SrZnSnS4 is characterized by a bandgap of approximately 2.83 eV.

The bandgap of Zr5Sn3 is 0 eV, as it is metallic.